| Crystal | Bandgap (eV) |
|---|---|
| TmMo6Se8 | 0 |
| UPtGa5 | 0 |